composition, source, value [% of Cr atoms]
"Ti3Al (P63/mmc): Share of dissolved Cr atoms that sit on the Ti sublattice of Al-rich D019 Ti3Al (58.9 at.% Ti, 36.2 at.% Al, 4.85 at.% Cr): 73 ± 6 % are on Ti sites and only 27 ± 3 % on Al sites, so Cr mostly replaces Ti rather than Al", measured, 73.461